How wide is the energy gap in RbBe₂BO₃F₂? It's 8.18 eV.

It takes 2.07 eV to lift an electron across the energy gap of RbSnAsS₅.

Rb₂Sn₄S₉'s energy gap is 2.56 eV.

For RbHfCuS₃, Eg = 1.7 eV.

It takes about 4.96 eV to lift an electron across the energy gap of Rb₂HC₃N₃O₃.

Rubidium hexaiodoplatinate(IV) is a semiconductor with an energy gap of approximately 1.33 eV.